Table 4. Band-gap energy of some solids
Material	Eg (eV)
CaCsFe4As4	0
CeFe9Si4	0
zinc iron oxide	1.9
iron digermanide (FeGe2)	0
ferric oxide	2.2
Lu0.5Sc0.5FeO3	1.75
CaKFe4As4	0
YbFO (YbFeO3)	2.1
Ga0.995B0.005Se	1.96
lanthanum gallium oxide	4.4